Laboratory data

Se (P3121, trigonal) by measurement -> highest zone-centre phonon 233 cm⁻¹
CoCN2 (P63/mmc, powder) by measurement -> highest zone-centre phonon 2090 cm⁻¹
CaC6 (R-3m) by measurement -> highest zone-centre phonon 1500 cm⁻¹
InCuSnS4 (Fd-3m) by measurement -> highest zone-centre phonon 353 cm⁻¹
EuIn2P2 (P63/mmc, hexagonal Zintl phase, 5 K) by measurement -> highest zone-centre phonon 284.6 cm⁻¹
La2MgSnO6 (P21/c, powder) by measurement -> highest zone-centre phonon 668.6 cm⁻¹
Co3O4 (Fd-3m, normal cubic spinel) by measurement -> highest zone-centre phonon 691 cm⁻¹
K2SiF6 (Fm-3m, powder, cubic) by measurement -> highest zone-centre phonon 722 cm⁻¹
RhTeCl (C2/m, powder, 295 K) by measurement -> highest zone-centre phonon 252 cm⁻¹
KAgC2 (P4/mmm) by measurement -> highest zone-centre phonon 1963 cm⁻¹
Y0.999Eu0.001VO4 (I41/amd, 77 K) by measurement -> highest zone-centre phonon 894 cm⁻¹
SnS2 (P-3m1) by measurement -> highest zone-centre phonon 339 cm⁻¹
PtTe (R-3m, film) by measurement -> highest zone-centre phonon 185.1 cm⁻¹
CuN4O10 (P21/m, monoclinic) by measurement -> highest zone-centre phonon 2280 cm⁻¹
MgSiN2 (Pna21, powder, wurtzite-derived orthorhombic) by measurement -> highest zone-centre phonon 1026 cm⁻¹
Na2S5 (Pnma, powder) by measurement -> highest zone-centre phonon 488 cm⁻¹